Take the energy gap of dilithium peroxide to be about 3.0 eV.

What is the energy gap of cesium lithium yttrium bromide (Cs2LiYBr6)? It is around 5.7 eV.